CsCdAuS2 (Eg = 3.06 eV) is a wide-gap material.

MnCdTe2's bandgap is 2.1 eV.